Table 7. Energy gap of some solids
Material	$E_g$ (eV)
Cs3Sb	1.6
OsSbS	1.2
Ga0.2In0.8Sb	0.23
Cu3ScS3	1.86
Sc3Rh	0
ScPdSb	0.23